With a band gap of about 0.24 eV, TiSiRu₂ is a narrow-gap material. Cu₆Si₆O₂₄H₁₂ (E_g = 3.8 eV) is a wide-gap material. Cu₂SrSiS₄ is known to have a band gap of 3.04 eV. SiHO0.14 has a 2.47 eV band gap.